Values from experiment

Researchers measured KHCO3 (P21/c, by nuclear magnetic resonance, for K) and found that its field gradient asymmetry is 0.24.